IrZn2
Forbidden gap: 0 eV

Ag0.5In0.5ZnS2
Forbidden gap: 1.95 eV

CsZnDyTe3
Forbidden gap: 2.12 eV

CuAgZnSnS4
Forbidden gap: 1.4 eV

ZnBi2O6
Forbidden gap: 1.8 eV

Ni0.5Zn0.5Fe2O4
Forbidden gap: 2.02 eV

ZnGeP2
Forbidden gap: 2.2 eV

Sr2Ni0.4Zn0.6TeO6
Forbidden gap: 3.86 eV

Zn3Ta2O8
Forbidden gap: 4.5 eV

ZnTiO3
Forbidden gap: 3.1 eV